LaInPt is a metal, with no energy gap.

La₄Ti₃O₁₂ is a wide-gap material. Its energy gap is 3.9 eV.

LaCrGe₃ is a metal (E_g = 0 eV).

Lanthanum(III) phosphate (LaPO₄) is an insulator with an energy gap of 8.7 eV.

LaPt₂Si₂ has an energy gap of 0 eV. It is a metal.

Lanthanum stannate's energy gap is approximately 4.5 eV.